Cu₂Tl₂SnS₄ exhibits a band gap of around 1.4 eV.

Cu3NbS3.2Se0.8 has a 2.43 eV band gap.

TaCuS₃ has a band gap of 1.24 eV.

Mg₂Cu is a metallic conductor, and has no band gap.